| Material | Band gap (eV) |
|---|---|
| TiNi2Al | 0 |
| Ca4Al2O6Fe2As2 | 0 |
| Al2Se3 | 3.1 |
| Au2Al | 0 |
| PrTi2Al20 | 0 |
| Cr2AlC | 0 |
| GdAl3(BO3)4 | 7.08 |
| MnAlGe | 0 |
| UAl2 | 0 |
| AgAlSe2 | 2.55 |